What is the bandgap of Mo₆I₂S₆? It has none, as it is a metal.

The bandgap in CsNiI₃ amounts to about 1.47 eV.

TeI (α) is a semiconductor with a bandgap of about 1.32 eV.

The bandgap in Ag0.65Bi0.45I2 amounts to 1.5 eV.

The bandgap of AgIO₃ is 3.4 eV.

Another example is InI₃ (P21/c), with a bandgap of about 2.71 eV.